Na2In2SiS6's band gap is about 3.27 eV.

CaPtSi3 is metallic, so its band gap is 0 eV.

Eg(Mg3Al2Si3O12) = 8.7 eV.

The band gap of IrSi3As3 is approximately 1.2 eV.

Mg2Ge0.2Si0.8 (Eg = 0.79 eV) is a semiconductor.

For Fe3Si5Y2, the band gap is zero.

ZrSiO4's band gap is around 6.5 eV.

MnSi has no band gap: it is a metal.

Ba3Zn6(TeO6)(Si2O7)2 has a band gap of 4.4 eV.

YSi2 is metallic, so its band gap is 0 eV.